PbHg3Ti4O12's band gap is about 2.12 eV.

For Sn0.97Ni0.03O2, the band gap is around 3.76 eV.